The valence and conduction bands of germanium(II) sulfide are separated by approximately 1.65 eV. Tantalum nickel sulfide is characterized by a forbidden gap of 0.27 eV. HfS1.2Se0.8 ($E_g$ = 1.66 eV) is a semiconductor. The forbidden gap of Co3Sn2S2 is 0 eV, as it is metallic.